The bandgap in ZnGa2GeN4 amounts to about 3.02 eV.

Strontium iron molybdate (Sr2FeMoO6) has no bandgap: it is a metal.

The bandgap of Mo0.91W0.09Te2 is about 0.98 eV.

What is the bandgap of Mo4P3? It has none, as it is a metal.